K3Li2Nb5O15
Energy gap: 3.2 eV

Li2SrGeS4
Energy gap: 3.75 eV

lithium gallium ditelluride (LiGaTe2)
Energy gap: 2.31 eV

Li2Cd3(SeO3)4
Energy gap: 4.88 eV

Li2In2SiS6
Energy gap: 3.61 eV

lithium aluminum selenide (LiAlSe2)
Energy gap: 3.6 eV